Cu1.95Zn1.00Ge0.37Si0.64Se4 has a wider band gap (1.78 eV) than Zn3As2 (0.93 eV).

MgZn has no band gap: it is a metal.

ZnGa2Te4's band gap is approximately 1.35 eV.